SnIn4S8 possesses a gap of around 2.0 eV.

How wide is the gap in SnPbO3? It's around 2.8 eV.

TlGaSnSe4 ($E_g$ = 1.95 eV) is a semiconductor.

Another example is BiSnSbO6, with a gap of 2.83 eV.